formula & method & unit cell \\
\hline
Nd2SO2 (P-3m1) & experiment & a = 3.95 Å, c = 6.79 Å, 18.3 Å³ per atom \\
CuMnO2 (C2/m) & experiment & a = 5.59 Å, b = 2.88 Å, c = 5.89 Å \\
Cu10Fe2Sb4S13 (I-43m) & experiment & a = 10.36 Å \\
Rh1.08Ge (P213, 295 K) & experiment & a = 4.86 Å \\
Cu4Pd (Fm-3m) & experiment & a = 3.67 Å \\
MgSb2(H4O3)6 (P3) & experiment & a = 16.11 Å, c = 9.87 Å \\
Rb9O2 (P21/m) & experiment & 60.2 Å³ per atom \\
C10H28I4N2Pb (P21/c, 293 K) & experiment & 12.6 Å³ per atom \\
Pb0.63Sn0.37Te (Fm-3m) & experiment & a = 6.41 Å \\
K3WF6 (Fm-3m, 173 K) & experiment & a = 8.92 Å, 17.7 Å³ per atom \\
TmH9C4N2O8 (Pca21, 100 K) & experiment & a = 17.98 Å, b = 6.49 Å, c = 7.61 Å, 9.3 Å³ per atom \\
GdTiSi (P4/nmm, powder) & experiment & c = 7.65 Å \\